Measured properties

## ThSiO4 (I41/amd, at 589 nm, in the basal plane)
Experimental results
refractive index: 1.823

## Cs2CuS2O14H12 (P21/c, powder, at 589 nm, greatest principal value)
Experimental results
refractive index: 1.514

## ScAlMgO4 (R-3m, at 589 nm, YbFe2O4 type, along c)
Experimental results
refractive index: 1.7726

## Al2O3 (R-3c, film, in the basal plane)
Experimental results
refractive index: 1.747

## Al0.363Ga0.637N (P63mc, at 750 nm, in the basal plane)
Experimental results
refractive index: 2.233

## GdScO3 (Pnma, film, at 400 nm)
Experimental results
refractive index: 2.17

## NiO (Fm-3m, at 671 nm)
Experimental results
refractive index: 2.37

## SiO2 (C2/c, at 589 nm, greatest principal value)
Experimental results
refractive index: 1.599

## Ca1.000Mg0.002Mn0.001Fe0.001Al0.004Ti0.001Si0.994O3 (P-1, at 589 nm, least principal value, 298 K)
Experimental results
refractive index: 1.616

## NiO (R-3m, at 620 nm)
Experimental results
refractive index: 2.4

## Al0.66Ga0.34N (P63mc, film, at 1064 nm, along c)
Experimental results
refractive index: 2.18

## ZnGeAs2 (I-42d)
Experimental results
refractive index: 3.5

## Al0.618Ga0.382N (P63mc, at 632.8 nm, along c)
Experimental results
refractive index: 2.222

## Tl3AsS4 (Pnma, at 10600 nm, greatest principal value)
Experimental results
refractive index: 2.542

## Zn0.74Mg0.26Se (P63mc)
Experimental results
refractive index: 2.3524

## Cs2SiF6 (Fm-3m, at 589.3 nm)
Experimental results
refractive index: 1.39

## PbTiO3 (P4mm, film, 35.5 nm, at 633 nm, perovskite, 300 K)
Experimental results
refractive index: 2.56

## As2S3 (P21/c, at 671 nm, least principal value)
Experimental results
refractive index: 2.4

## AlN (P63mc, film, 285 nm, at 632.8 nm, wurtzite, in the basal plane)
Experimental results
refractive index: 2.03

## BaCl2O7H2 (C2/c, powder, at 589 nm, greatest principal value)
Experimental results
refractive index: 1.634

## C (Fd-3m, at 10000 nm, diamond cubic)
Experimental results
refractive index: 2.376

## Ba0.978Ca0.025Mg0.977Fe0.016Mn0.004C2O6 (R-3c, at 589 nm, in the basal plane, 298 K)
Experimental results
refractive index: 1.694

## Ge3Pb5O11 (P3, at 632.8 nm, in the basal plane)
Experimental results
refractive index: 2.12

## PbSO3 (P21/m, at 589 nm, least principal value)
Experimental results
refractive index: 2.035

## HgS (P3121, at 671 nm, in the basal plane)
Experimental results
refractive index: 2.82

## ZnSiAs2 (I-42d, at 11000 nm, along c)
Experimental results
refractive index: 3.1996

## TeO2 (P43212, at 632.8 nm, in the basal plane)
Experimental results
refractive index: 2.2597

## ScBO3 (R-3c, at 589 nm, greatest principal value)
Experimental results
refractive index: 1.872

## Na2SO3 (P-3, powder, at 589 nm, along c)
Experimental results
refractive index: 1.517

## LiSc(SiO3)2 (C2/c, at 589 nm, least principal value)
Experimental results
refractive index: 1.702

## K2ZnS2O14H12 (P21/c, powder, at 589 nm, least principal value)
Experimental results
refractive index: 1.478

## NH3 (P213, film, at 670 nm, 95 K)
Experimental results
refractive index: 1.438